Some typical values of the gap are 3.85 eV for BaLa₄Ti₄O₁₅, 3.54 eV for LiBa₂GaS₄, 1.57 eV for Ag₂BaGeSe₄, 0.95 eV for Ba₂FeSbS₅, 2.7 eV for BaSF, 3.8 eV for BaS, 3.5 eV for KBa₂Ta₃O₁₀, 4.28 eV for Ba₂InO₃F, 2.8 eV for Ba₃In₂O₆ and 5.59 eV for Ba₃Y₄O₉.